[experimental] CuCl2(H2O)2 (Pmna, at 589.3 nm, middle principal value): refractive index = 1.7
[experimental] Ba0.978Ca0.025Mg0.977Fe0.016Mn0.004C2O6 (R-3c, at 589 nm, in the basal plane, 298 K): refractive index = 1.7
[experimental] Al0.507Ga0.493N (P63mc, film, at 1064 nm, along c): refractive index = 2.2
[experimental] Sr0.191Ca0.809SiO3 (C2/c, at 589 nm, greatest principal value): refractive index = 1.7
[experimental] Yb2O3 (Ia-3, at 589.3 nm): refractive index = 1.9
[experimental] Hg2Cl2 (I4/mmm, at 632.8 nm, along c): refractive index = 2.6
[experimental] Zn2Cu(AsO4)2 (P-1, at 589 nm, greatest principal value): refractive index = 1.9
[experimental] TlInS2 (C2/c, in the basal plane, 300 K): refractive index = 2.6
[experimental] Na0.996Ca0.003Mn1.029Fe0.005Al0.007Ti0.003Mg0.001Si1.965O6 (C2/c, at 589 nm, middle principal value): refractive index = 1.8
[experimental] NaCr(SiO3)2 (C2/c, at 589 nm, greatest principal value): refractive index = 1.8
[experimental] Zn2Cu(AsO4)2 (P-1, at 589 nm, middle principal value): refractive index = 1.8
[experimental] Ca2MgSi2O7 (P-421m, at 589 nm, along c): refractive index = 1.6